| Crystal | Bandgap (eV) |
|---|---|
| La₃Pd₄Si₄ | 0 |
| Ba₂LaBiO₆ | 1.6 |